Ag₃SI (β)
Band gap: 1.11 eV

AgLa₃GeS₇
Band gap: 2.5 eV

AgInSe₂
Band gap: 1.23 eV

Ag₃AuSe₂
Band gap: 0.9 eV